yttrium platinum antimonide (YPtSb)
Band gap: 0.16 eV

UPtGa
Band gap: 0 eV

Pt2Y
Band gap: 0 eV

platinum monosilicide (PtSi)
Band gap: 0 eV

lithium platinate (Li2PtO3)
Band gap: 2.3 eV

PtGa2
Band gap: 0 eV

plutonium sesquicarbide (Pu2C3)
Band gap: 0 eV

plutonium monocarbide
Band gap: 0 eV

PuB2C
Band gap: 0 eV

PuPt2
Band gap: 0 eV